Gd2SeO2 exhibits a band gap of about 3.6 eV. Na8Mn2(Ge2Se6)2 has a band gap of 1.95 eV. It takes about 4.95 eV to lift an electron across the band gap of NaH3(SeO3)2. What is the band gap of CdTl2Se4? It is about 0.84 eV. The band gap of RbNi2Se2 is 0 eV, as it is metallic. KCu4Se3 is a metallic conductor, and has no band gap.